Laboratory data

Experiment gives Fe6P4H17O27 (C2/c) a unit cell of 9.40 Å³ per atom.

Experiment gives In2Co (Fddd) a unit cell of a = 5.282 Å, b = 9.402 Å, c = 17.846 Å, 18.46 Å³ per atom.

Experiment gives Nd2NiB10 (Pbam, powder) a unit cell of a = 5.614 Å, b = 11.192 Å, c = 4.177 Å.

Experiment gives GdTiGe (P4/nmm) a unit cell of a = 4.069 Å, c = 7.725 Å, 21.32 Å³ per atom.

Experiments find that H11C6I3N2O (P21/c, 150 K) has a unit cell of 13.64 Å³ per atom.

Experiment gives ZrCo (Pm-3m) a unit cell of a = 3.181 Å, 16.09 Å³ per atom.

Experiments find that H12PtC6N6O8 (P21/c, 296 K) has a unit cell of 9.73 Å³ per atom.

Experiment gives Tb5Rh2In4 (Pbam, polycrystal, 295 K) a unit cell of a = 7.971 Å, b = 18.115 Å.